Li2PbSiS4's bandgap is 2.51 eV.

With a bandgap of approximately 1.71 eV, silicon phosphide is a semiconductor.

Cu2MgSiS4 is a wide-gap material. Its bandgap is 3.2 eV.

Another example is SrCdSiS4, with a bandgap of 3.61 eV.

Consider RuSi0.5Ge0.5, which has a bandgap of about 0.2 eV.

CuBaSiTe3 exhibits a bandgap of approximately 1.65 eV.

The bandgap in cadmium silicon diphosphide (CdSiP2) amounts to approximately 2.2 eV.

Zirconium silicon sulfide (ZrSiS) has a bandgap of 0 eV. It is a metal.

Cerium monosilicide is metallic, so its bandgap is 0 eV.

URhSi has no bandgap: it is a metal.